The accepted value for the bandgap of BiTeCl is 0.7 eV.

The bandgap in Bi₂O₃ (α) amounts to 2.85 eV.

It takes about 1.81 eV to lift an electron across the bandgap of TlBiP₂S₆.

BiPd₂ has a bandgap of 0 eV. It is a metal.

BiSBr possesses a bandgap of about 1.88 eV.

For Bi₂Ir, the bandgap is zero.

Another example is PbBi₂O₆, with a bandgap of 1.92 eV.

Bi₄Br₃IO₄ is known to have a bandgap of around 2.02 eV.

Li₃Bi has a 0.7 eV bandgap.

Cs₃Bi₂Br₉ (Eg = 2.54 eV) is a semiconductor.